BiOCl (Eg = 3.22 eV) is a wide-gap material. The band gap of Bi4O7 is around 1.82 eV.